Reported measurements

compound & method & elastic constant C66 [GPa] \\
\hline
GeO2 (P3121) & experiment & 21 \\
FeCO3 (R-3c, give or take 3, by Brillouin spectroscopy) & experiment & 59 \\
SnO2 (P42/mnm) & experiment & 207 \\
SiO2 (C2/c) & experiment & 59 \\
KNO3 (Pnma) & experiment & 5.4 \\
HgCl (I4/mmm) & experiment & 12 \\